K2Ce(PO4)2 is characterized by a gap of 2.46 eV.

ThP is a metal ($E_g$ = 0 eV).

SrTi(PO4)2 has a gap of about 3.6 eV.

The conduction band of Eu3In2P4 lies 0.5 eV above its valence band.